Table 9. Band gap of some solids
Material	Eg (eV)
PbBi2Te4	0.2
LaTe	0
SbTeI	1.28
TmTe	0.3
TeO2	3.8
Ag8GeTe6	0.43
Al2Te3	2.5
Hg3Te2Br2	2.7
BaBiTe3	0.26
Co2Ge3Te3	0.77